Ga0.999Eu0.001N is known to have a band gap of approximately 3.39 eV.

With a band gap of around 1.8 eV, AgGaSe2 is a semiconductor.

Ge0.969Ga0.026Mo0.005O2 has a band gap of approximately 4.6 eV.

For Ga2Se1.2Te1.8, the band gap is 1.3 eV.